KCl (Fm-3m): Elasto-optic constant p44 at 589 nm: change of the off-diagonal element of the inverse optical dielectric tensor per unit engineering shear strain in the cube axes (tensile strain positive) | measured | value -0.0298 1
Na2OsO4 (P-62m, powder, hexagonal, 300 K): K0', third-order Birch-Murnaghan fit | measured | value 11.5 1
AsI3 (R-3, powder, 295 K): Fractional coordinate z of As (hexagonal axes) under a pressure of 101.6 kbar at room temperature; it falls from 0.2001 at ambient pressure as As moves towards the centre of its iodine octahedron | measured | value 0.1676 1
BaTiS3 (P63/mmc, powder): Pressure derivative B0' of the bulk modulus of hexagonal BaTiS3 (positive: it stiffens under compression), from a third-order Birch-Murnaghan fit (B0 = 55.4 GPa) of unit-cell volume against pressure at room temperature; uncertainty 0.3 | measured | value 4.1 1
ZrS2 (P-3m1, 295 K): Electron paramagnetic resonance g-factor at room temperature of a ZrS2 crystal doped with 5.2 wt% Fe, ascribed to high-spin unpaired electrons of the Fe atoms (the value itself, not a shift) | measured | value 3.57 1
HfNbZrTi (Im-3m, bcc solid solution): B0' from third-order Birch-Murnaghan fit | measured | value 4 1
InN (P63mc): Axial ratio c/a of wurtzite InN compressed to about 15 GPa, down from 1.613 at ambient pressure | measured | value 1.597 1
Cu (Fm-3m): Volume size factor of Zn dissolved in fcc Cu, (1/V)(dV/dx) in the dilute limit at room temperature, with x the Zn atomic fraction; positive means Zn expands the lattice (0.171% in volume per at.% Zn) | measured | value 0.171 1